Some typical values of the energy gap are 0.88 eV for NbO2, 3.87 eV for LaTa3O9, 2.07 eV for HoFeO3 and 1.4 eV for TbMn2O5.